The band gap is 0 eV for Zr4Al3, 1.88 eV for BaHf0.176Zr0.824S3, 0.07 eV for zirconium pentatelluride, 0 eV for Ge2Zr, 1.68 eV for zirconium disulfide, 6.5 eV for zirconium orthosilicate (ZrSiO4), 0 eV for RhZr, 0 eV for Zr5Sn3, 0 eV for ZrIr2 and 1.46 eV for ZrSSe.